Some typical values of the bandgap are 2.5 eV for tetraarsenic tetrasulfide, 1.83 eV for magnesium silicon arsenide, 0 eV for nickel arsenide (NiAs), 0 eV for uranium diarsenide, 1.7 eV for Ga2.25As0.75Se2.25, 2.11 eV for KSnAsS₅, 1.15 eV for rhodium diarsenide, 0.7 eV for In₃As₂P, 1.6 eV for Ga2.5As1.5Se1.5 and 1.2 eV for IrSi₃As₃.